Rb2Gd4Cu4S9 (E_g = 1.94 eV) is a semiconductor. The accepted value for the bandgap of LaFS0.11Se0.89 is around 2.23 eV. GeS0.63Se0.37 is a semiconductor. Its bandgap is around 1.42 eV. With a bandgap of around 2.62 eV, Zn2In2S5 is a semiconductor. Boron trisulfide (E_g = 3.7 eV) is a wide-gap material. Li2SrSnS4 (E_g = 3.1 eV) is a wide-gap material.